Sr₂ScO₃CuS is known to have a band gap of 3.17 eV.

Re₂Sc is a metal ($E_g$ = 0 eV).

ScV0.5P0.5O4 is a wide-gap material whose band gap is 3.46 eV.

What is the band gap of ScAu? It has none, as it is a metal.